Table 8. Band gap of some solids
Material	$E_g$ (eV)
Cs₂SnS₁₄	2.44
NaSnP	0.95
Rb2SnBr5.5I0.5	2.29
SrSn(PO₄)₂	3.76
Cs2SnCl5.77Br0.23	4.63
Na₈Sn₂(Ge₂S₆)₂	2.06
Ce₃Sn₇	0
PtSn₄	0
Tl₂Sn(AsSe₃)₂	1.08
SnS0.4Se1.6	1.41